HgEuSnS4 has a 2.14 eV bandgap.

The conduction band of Sm2Ti2S2O5 lies 2.0 eV above its valence band.

The conduction band of PbTe0.5Se0.35S0.15 lies 0.33 eV above its valence band.

BaZnSnS4 has a 3.25 eV bandgap.

For KYGeS4, the bandgap is about 3.15 eV.

Another example is Ba3In2O5Cu2S1.5Se0.5, with a bandgap of around 1.65 eV.

AgInS2 (chalcopyrite)'s bandgap is around 1.9 eV.

Consider Sc2S3, which has a bandgap of 2.8 eV.

How wide is the bandgap in K4GeP4S12? It's approximately 3.0 eV.

It takes 1.62 eV to lift an electron across the bandgap of Cu3TbS3.